The band gap is 1.6 eV for Tl2Mn2O7, 1.2 eV for BiMn2O5, 0 eV for MnGe and 1.3 eV for MnTe.